For Ba₂As₂Se₅, the band gap is approximately 1.45 eV.

Consider SnS1.6Se0.4, which has a band gap of 1.9 eV.